LaAuSb2 has no band gap: it is a metal. The band gap in lanthanum(III) iodide (LaI3) amounts to approximately 3.3 eV. Sr0.95La0.05TiO3 is a wide-gap material whose band gap is 3.02 eV. What is the band gap of B2Ir3La? It has none, as it is a metal.